Table 9. Band gap of some solids
Material	Eg (eV)
CuNb3O8	1.3
NbAgSe2O7	3.12
Pb3Nb2O8	2.72
Nb5Ge3	0